Gd1.05Sc0.95Se3
Band-gap energy: 1.2 eV

GdBi2ClO4
Band-gap energy: 2.34 eV

GdSF
Band-gap energy: 2.53 eV

GdMnO3
Band-gap energy: 1.2 eV

Gd2Cl3
Band-gap energy: 0.85 eV

Pb0.97Ge0.03Se
Band-gap energy: 0.25 eV